RuO2 (P42/mnm, in the basal plane) | measured | plasma energy 3.16 eV
V (Im-3m, 295 K) | measured | plasma energy 4.9 eV
Sr2RuO4 (I4/mmm, in the basal plane, the total of two Drude terms, at 290 K, by reflectivity and ellipsometry, on a single crystal) | measured | plasma energy 3.4 eV
V3Si (Pm-3n, film) | measured | plasma energy 2.9 eV